ZnCN₂ is a wide-gap material. Its band gap is around 4.32 eV. InN is known to have a band gap of around 0.7 eV. The conduction band of MgSnN₂ lies 2.3 eV above its valence band. Take the band gap of BaMoO₄ to be around 4.43 eV. TbMo₆Se₈ is metallic, so its band gap is 0 eV. The band gap of MoIr is 0 eV, as it is metallic.